Values from experiment

| composition | value [muB per Fe], measured |
|---|---|
| TiO2 (P42/mnm, film): Net ferromagnetic moment per Fe atom in rutile films with 12.6% of Ti replaced by Fe, down from about 0.15 muB at 8.1% Fe | 0.051 |
| FeBr2 (P-3m1, film, 2 layers, 2 K): Effective spin moment per Fe along c in a 6 T field at 2 K, averaged over a two-layer FeBr2 film on Au(111). It is an in-field value, not the full ordered moment, and rises with thickness from 1.13 muB for one layer and 1.814 muB at 1.5 layers (error 10%) | 2.15 |
| Tl(FeSe)2 (I4/mmm): Net saturation moment per Fe atom (from bulk magnetisation, extrapolated to 0 K; not the local moment) in TlCu1.73Fe0.27Se2, where Cu replaces 86.5% of the Fe | 0.97 |
| TiO2 (P42/mnm, film, 300 K): Magnetic moment per Fe atom in rutile with 5% of Ti replaced by Fe, after vacuum annealing at 500 °C, at 300 K and 2000 Oe | 0.14 |